MgMo₆S₈
Forbidden gap: 0 eV

Na₆ZnS₄
Forbidden gap: 3.47 eV

Zn₃(PS₄)₂
Forbidden gap: 3.3 eV

KCeSiS₄
Forbidden gap: 2.68 eV